Values from experiment

compound & method & value [A] \\
\hline
FeSe2 (Pnnm): Lattice constant b (Pnnm) under 46 GPa at room temperature (5.787 A at ambient pressure) & experiment & 5.391 \\
NiAs (P63/mmc): Lattice constant c of the orthorhombic Cmc21 superstructure of NiAs at room temperature (the same axis as c of the hexagonal P63/mmc subcell) & experiment & 5.034 \\
Mn2AlB2 (Cmmm, powder, 1.6 K): Long (stacking) lattice constant b in the antiferromagnetic state, propagation vector (0,0,1/2), at 1.6 K; it is larger than the minimum of 11.0569 A found by X-rays at 373 K, an expansion attributed to magnetostriction (neutron and X-ray scales differ by about 0.2%) & experiment & 11.096 \\
Na2S (Fm-3m, powder): Lattice constant b of the high-pressure anticotunnite phase of Na2S (Pnma, Z = 4), measured at 8.2 GPa and room temperature & experiment & 4.12 \\
Mn3PdN (Pm-3m, powder, 10 K): Cubic lattice constant in the antiferromagnetic state at 10 K, far below the Néel temperature of 316 K & experiment & 3.982 \\
FeSe (P63/mmc, powder): Lattice constant c of FeSe in the tetragonal PbO-type (P4/nmm) structure instead of the hexagonal NiAs-type (P63/mmc) one, at ambient pressure; the value itself, not a difference & experiment & 5.5233 \\
LaBi (Fm-3m, powder): Lattice constant c of the high-pressure tetragonal P4/mmm (distorted CsCl-type) phase of LaBi at 21 GPa & experiment & 3.258 \\
LaNbO4 (C2/c, powder, 293 K): Shorter tetrahedral (Nb,Sb)-O2 bond length, averaged over Nb and Sb on their shared site, in monoclinic LaNbO4 with 25% of Nb replaced by Sb, at 20 °C & experiment & 1.8541 \\
BaTiO3 (Pm-3m, film): Repeat length along [001] of a (BaTiO3)10/(SrTiO3)10 superlattice film (20 perovskite cells) & experiment & 79 \\
ZrCoH3 (Cmcm, powder): Zr-D distance for deuterium on the minority 8e interstitial site in Ni-free ZrCoD3, the reference for the ZrCo1-xNixD3 series; it lengthens as Ni replaces Co & experiment & 1.937 \\
Hf(MnSn)6 (P6/mmm, powder, 300 K): Lattice constant c of the chemical cell (the value itself, not a change) at 300 K in the collinear antiferromagnetic state, with Mn planes stacked + + - - along c & experiment & 8.977 \\
RbAlF4 (P4/mbm, powder): Lattice constant a of the orthorhombic Pmmn phase of RbAlF4 at very low temperature, far below the 282 K transition (four formula units per cell; corresponds to sqrt(2) times a of P4/mbm) & experiment & 7.2124 \\
Ba(NiAs)2 (I4/mmm, 295 K): Ni-(As,P) bond length at 295 K, averaged over the shared As/P site, with P replacing 10.2% of the As in BaNi2As2; shorter than the 2.3601 A of the undoped crystal & experiment & 2.3508 \\
Ni (Fm-3m): Nearest-neighbour bond length around Fe minus that around Ni in fcc Ni with 10 to 50 at.% Fe (positive means longer around Fe); upper end of the reported range of 0.01 to 0.02 Å & experiment & 0.02 \\
ReB2 (P63/mmc, powder, 298 K): Lattice constant c under a quasi-hydrostatic pressure of 41.8 GPa at 25 degC, with some differential stress possible (7.472 A at ambient pressure) & experiment & 7.312 \\
RbCeS2 (R-3m): Nd-S bond length with all Ce replaced by Nd (RbNdS2, x = 1); it is shorter than the Ce-S bond of 2.888 Å in RbCeS2 from the same study & experiment & 2.8546 \\